The bandgap of Ni(HO)₂ is approximately 3.5 eV.

Ni₃Sn is a metal, with no bandgap.

For nickel monosilicide (NiSi), the bandgap is zero.

InNi₃ is a metal, with no bandgap.

LaNi₂ is metallic, so its bandgap is 0 eV.

The bandgap of Ni0.5Zn0.5Fe2O4 is 2.02 eV.